Na₂ZnGe₂Se₆ has a band gap of around 2.36 eV. Na₄SnSe₄ (E_g = 2.17 eV) is a semiconductor. How wide is the band gap in LiEuPSe₄? It's around 2.0 eV. What is the band gap of NbSe₂? It has none, as it is a metal.